Table 3. Bandgap of some solids
Material	Eg (eV)
Pd2YSn	0
SnS	1.08
U2SnRh2	0
Cu2Sn0.5Si0.5S3	1.4
KSnSb	0.54
Cs2SnCl4.86Br1.14	4.03